Table 6. Band gap of some solids
Material	$E_g$ (eV)
trilithium tantalate (Li3TaO4)	4.65
manganese pyrovanadate (Mn2V2O7)	1.75
ceric oxide	3.2
yttrium oxysulfide	4.7
lithium iridate	0.34
cobalt gallate (CoGa2O4)	3.55
dysprosium oxide chloride (DyOCl)	5.72
SbTaO4	3.7
MgBi2O6	1.8
lithium metaborate (LiBO2)	7.56